Reported measurements

## Mg0.19Zn0.76Ga0.05O (P63mc, doped, wurtzite, UV-Vis transmittance and reflectance, 300 K)
Measured results
band gap: 3.6 eV

## HfS1.36Se0.64 (P-3m1, optical absorption edge, 300 K)
Measured results
band gap: 1.7 eV

## Pb3O4 (P42/mbc, powder, optical)
Measured results
band gap: 2.1 eV

## TbV2BiO8 (I41/amd, diffuse reflectance)
Measured results
band gap: 2.6 eV

## TaFeSb (F-43m, room-temperature FTIR reflectance)
Measured results
band gap: 0.5 eV

## AlSnBO4 (Pnma, powder, UV/Vis diffuse reflectance)
Measured results
band gap: 3.7 eV

## LaTiO3 (Pnma, optical conductivity, 300 K)
Measured results
band gap: 0.1 eV

## BaCu2GeSe4 (P3121, powder)
Measured results
band gap: 1.9 eV

## ZnS (P63mc)
Measured results
band gap: 3.8 eV

## InAs0.30Sb0.70 (F-43m, zinc blende, FTIR transmission, 300 K)
Measured results
band gap: 0.1 eV

## InSb0.261P0.739 (F-43m, optical absorption (Reihlen 1990 data, 10 K)
Measured results
band gap: 0.8 eV

## Sr2WO5 (Pna21, powder, UV-vis diffuse reflectance)
Measured results
band gap: 4.0 eV

## LiVO3 (C2/c, powder, diffuse reflectance (Kubelka-Munk) absorption onset, 295 K)
Measured results
band gap: 3.1 eV

## Zn2Al0.01Ge0.99O4 (R-3, diffuse reflectance)
Measured results
band gap: 4.4 eV

## MoO3 (Pnma, film, optical absorption edge)
Measured results
band gap: 3.1 eV

## TeO2 (P43212, powder, diffuse reflectance, 295 K)
Measured results
band gap: 3.7 eV

## InSe (R3m, Photoluminescence, 300 K)
Measured results
band gap: 1.3 eV

## KGdS2 (R-3m, band edge in photoluminescence excitation)
Measured results
band gap: 3.8 eV

## Cu3N (Pm-3m, nanostructure, UV/Vis absorption)
Measured results
band gap: 1.4 eV

## Mg0.37Zn0.63O (P63mc, spectroscopic ellipsometry)
Measured results
band gap: 3.8 eV

## PtO2 (P-3m1, film, optical)
Measured results
band gap: 1.3 eV

## CdSe (F-43m, film, zinc blende, photoluminescence with Varshni extrapolation, 0 K)
Measured results
band gap: 1.8 eV

## Sb2S3 (Pnma, film, orthorhombic stibnite type, UV-Vis absorption)
Measured results
band gap: 1.6 eV

## BaCd2P2 (P-3m1, extrapolated with Varshni's formula, for 0 K, by photoluminescence)
Measured results
band gap: 1.5 eV

## GeS0.79Se0.21 (Pnma, room-temperature absorption)
Measured results
band gap: 1.5 eV

## Tb2O3 (Ia-3, optical edge (Prokofiev et al. 1996))
Measured results
band gap: 3.8 eV

## Cd0.99Be0.01Te (F-43m, piezoelectric photothermal spectroscopy)
Measured results
band gap: 1.5 eV

## Al0.452Ga0.548As (F-43m, zinc blende, photoluminescence, 293 K)
Measured results
band gap: 2.0 eV

## ZnGeP2 (I-42d, experimental pseudodirect gap quoted from Landolt-Börnstein)
Measured results
band gap: 2.0 eV

## LiZnP (F-43m, 95 K)
Measured results
band gap: 2.1 eV

## Mg0.33Zn0.67O (P63mc, wurtzite, optical transmittance, 300 K)
Measured results
band gap: 4.0 eV

## Ti0.95Bi0.05O2 (I41/amd, diffuse reflectance edge)
Measured results
band gap: 2.6 eV